Laboratory data

| formula | magnetic order, experimental |
|---|---|
| KCrF3 (C2/m, canted, with weak ferromagnetism, at 2.5 K, by neutron diffraction, on a polycrystal) | antiferromagnetic |
| Ba2CoWO6 (Fm-3m, powder, cubic double perovskite, rock-salt ordered, 2 K) | antiferromagnetic |
| CeMnAsO (P4/nmm, of the Ce moments, C-type for Mn, with Ce's moments ordered too, at 2 K, by neutron diffraction, on a powder, for Ce) | antiferromagnetic |
| HoFeO3 (Pnma, orthorhombic perovskite (Pbnm), magnetic phase Gamma4) | antiferromagnetic |
| Pr2NiIrO6 (P21/c, powder, monoclinic ordered double perovskite, 1.5 K) | ferrimagnetic |
| EuGe12Pt4 (Im-3, down to 0.48 K, by magnetic susceptibility, on a polycrystal) | antiferromagnetic |
| AlNiU (P-62m, of the U moments, for U) | antiferromagnetic |
| CoH4(ClO)2 (C2/m, at low temperature) | antiferromagnetic |
| AlFe (Pm-3m) | none |
| Na2Mn3Cl8 (R-3m, in an incommensurate pattern, at 0.3 K, by neutron diffraction, on a powder) | antiferromagnetic |
| U2N3 (Ia-3, with k = (0, 0, 1), by resonant x-ray scattering, on an epitaxial film, at low temperature) | antiferromagnetic |
| Ge2MgTb2 (P4/mbm) | antiferromagnetic |
| Ca2NiWO6 (P21/c, by magnetic susceptibility, on a polycrystal, at low temperature) | antiferromagnetic |
| CeSiRu (P4/nmm, down to 4.2 K, by magnetic measurements) | none |
| Fe2PO5 (Pnma, in a C-type pattern) | antiferromagnetic |
| PrP (Fm-3m, down to 4 K, by magnetic susceptibility) | none |
| Co3H2Y (R-3m, at 50 K, by neutron diffraction, on a powder of the deuteride) | ferromagnetic |
| K2AgF4 (Cmce, at low temperature) | ferromagnetic |
| RhSnTb (P-62m, in a proposed triangular pattern, by magnetometry and Mössbauer spectroscopy, on a polycrystal, at low temperature) | antiferromagnetic |
| TbRh3B (Pm-3m, at 2 K, by magnetisation measurements, on a polycrystal) | ferromagnetic |
| As2EuRu2 (I4/mmm, of the Eu moments, by magnetisation measurements, at low temperature, for Eu) | ferromagnetic |
| TbAsRuO (P4/nmm, of the Tb moments, in ferromagnetic layers stacked antiparallel along c, at 1.5 K, by neutron diffraction, on a powder, for Tb) | antiferromagnetic |
| PrZnPO (R-3m, by magnetic susceptibility, at low temperature) | antiferromagnetic |
| RbFeF4 (Pbcm) | antiferromagnetic |
| NbCl4 (C2/m, diamagnetic through Nb–Nb bonds) | none |
| AlFe2B2 (Cmmm, orthorhombic layered AlFe2B2 type) | ferromagnetic |
| NbFeSb (F-43m, down to 7 K, by Mössbauer spectroscopy, on a powder) | none |
| SmTiGe (P4/nmm, of the Sm moments, by magnetic susceptibility, for Sm) | antiferromagnetic |
| Cu2P2U (P-3m1, of the U moments, for U) | ferromagnetic |
| SrCu2(BO3)2 (I-42m, with spin-singlet dimers and a spin gap, at low temperatures, by magnetic susceptibility, on a single crystal) | none |
| CePdBi (F-43m) | antiferromagnetic |
| YTiO3 (Pnma, orthorhombic GdFeO3-type perovskite) | ferromagnetic |